| Compound | Eg (eV) |
|---|---|
| SnS0.34Se1.66 | 1.41 |
| Tl4GeS4 | 2.1 |
| CuInS1.2Se0.8 | 1.16 |
| HgGa2S4 | 2.84 |
| GaNb4S8 | 0.13 |
| SnIn4S8 | 2.0 |
| S | 2.6 |
| Rb2Au2Cd2S4 | 2.81 |
| KGaSnS4 | 2.1 |
| Cu3AsS4 | 1.24 |